| Crystal | Eg (eV) |
|---|---|
| FeC₂(SN)₂ | 3.2 |
| FeS | 0.1 |
| FePS | 0.25 |
| FeSe₂ | 0.9 |
| FeGa2.466Al0.534 | 0.35 |
| BaZr0.96Fe0.04O3 | 3.4 |
| Fe₃Si | 0 |
| BaFe1.79Se3 | 0.3 |
| Ba₂Ti₂Fe₂As₄O | 0 |
| SrCsFe₄As₄ | 0 |